| compound | saturation moment per atom [μB], experimental |
|---|---|
| GdNi2 (Fd-3m, polycrystal, 5 K) | 2.206 |
| CoFeMnSi (F-43m, 5 K) | 1.025 |
| Ga2.79Ge0.21Fe (P42/mnm) | 0.034 |
| Gd (P63/mmc) | 7.55 |
| Pr2MnNiO6 (P21/c, polycrystal, 5 K) | 0.548 |
| Mn4N (Pm-3m) | 0.22 |
| Fe0.9Mn0.1Al0.5B (Cmmm, 2 K) | 0.472 |
| Co1.1Fe1.9O4 (Fd-3m, film, 16.5 nm, partially inverse spinel, 5 K) | 0.5186 |
| MnB (Pnma, polycrystal, 96.2% dense, 5 K) | 0.9153 |
| FeCo2Ga (Fm-3m) | 1.292 |
| UTeS (Pnma, 5 K) | 0.54 |
| Co2MnGa (Fm-3m, L21 full Heusler (Cu2MnAl type)) | 1.012 |
| YCo5 (P6/mmm, CaCu5 type hexagonal, 4 K) | 1.402 |
| Fe0.65Ni0.35 (Fm-3m) | 1.78 |
| Mn2FeGa (P63/mmc, hexagonal D0_19, 5 K) | 0.315 |
| CrTa3S6 (P6322, 2 K) | 0.282 |